Table 5. Energy gap of some solids
Material	Eg (eV)
IrOs₃	0
YIr₂Si₂	0